The forbidden gap is 2.0 eV for Ag₃AsS₃ and 1.68 eV for Ag₂In₂SiSe₆.